RbAu(IO3)4 is a semiconductor whose band gap is 2.5 eV.

With a band gap of around 0.58 eV, RbZn4As3 is a semiconductor.

Rb3Na(MoO4)2 is known to have a band gap of approximately 4.84 eV.

How wide is the band gap in Rb2Sn4S9? It's around 2.56 eV.

The valence and conduction bands of RbBiGeS4 are separated by 2.23 eV.

CaRbFe4As4 is metallic, so its band gap is 0 eV.

SrRbFe4As4 has no band gap: it is a metal.

For RbCl, the band gap is 8.29 eV.

The valence and conduction bands of RbH3(SeO3)2 are separated by 4.84 eV.

How wide is the band gap in RbGeCl3? It's 3.9 eV.